Cu3AsS3 possesses an energy gap of 1.0 eV. UAgCu4 is a metallic conductor, and has no energy gap. Cu0.8Ni0.2 is metallic, so its energy gap is 0 eV. How wide is the energy gap in CuRhO2? It's 1.9 eV. It takes 1.85 eV to lift an electron across the energy gap of Na0.75Cu0.25In5S8. How wide is the energy gap in Sr0.95Ti0.95Cu0.05O3? It's 3.27 eV. Cu2ZnGeS4 (orthorhombic)'s energy gap is 2.1 eV. Cu2MnSnS4 possesses an energy gap of 1.59 eV. The valence and conduction bands of Cu6Si6O18 are separated by around 3.52 eV. K2TiCu2S4 is a semiconductor. Its energy gap is 2.04 eV.